Reported measurements

V (Im-3m, polycrystal, 295 K) | lab-measured | longitudinal speed of sound 5.9 km/s